FeAs (Pnma, powder, orthorhombic MnP-type, for Fe, 12 K) was studied experimentally, and its ordered moment equals 0.5 μB. Fe2SiO4 (Pnma, powder, olivine, for Fe, 40 K) was studied experimentally, and its ordered moment equals 4.3 μB. As measured, BaCr2As2 (I4/mmm, at 2 K, by neutron diffraction, on a powder, for Cr) is found to have an ordered moment of 1.9 μB. As measured, LaMnPO (P4/nmm, powder, ZrCuSiAs type tetragonal, for Mn) is found to have an ordered moment of 3.3 μB. As measured, UPd2Al3 (P6/mmm, for U) is found to have an ordered moment of 0.85 μB. Pr2NiO4 (P42/ncm, powder, for Pr) was studied experimentally, and its ordered moment equals 1.3 μB. As measured, Cs2CoCl4 (Pnma, orthorhombic Pnma, for Co, 0.08 K) is found to have an ordered moment of 1.7 μB. As measured, Mn2FeMoO6 (R3, powder, for Mn, 10 K) is found to have an ordered moment of 3.8 μB.